LaRu3Si2 has a gap of 0 eV. It is a metal. It takes around 6.69 eV to lift an electron across the gap of Y2SiO5. IrSi3Th has a gap of 0 eV. It is a metal. PdSi is a metal, with no gap.